The band gap of RhZr₂ is 0 eV, as it is metallic.

ZrGe has a band gap of 0 eV. It is a metal.

CsCuZrS₃'s band gap is approximately 1.42 eV.

Take the band gap of ZrS₂ to be around 1.68 eV.